The conduction band of La2CuSbS5 lies 2.06 eV above its valence band.

Zinc monoantimonide (ZnSb) is known to have a band gap of 0.56 eV.

NaSbSe2 is characterized by a band gap of around 1.3 eV.

HoNiSb's band gap is 0.15 eV.

It takes 1.6 eV to lift an electron across the band gap of cesium antimonide.

The conduction band of Sb2Os lies around 0.2 eV above its valence band.

RuSb2Te (Eg = 1.2 eV) is a semiconductor.

Gd2FeSbO7 has a 2.15 eV band gap.

What is the band gap of Sn3Sb2? It has none, as it is a metal.

Ga0.2In0.8Sb is characterized by a band gap of about 0.23 eV.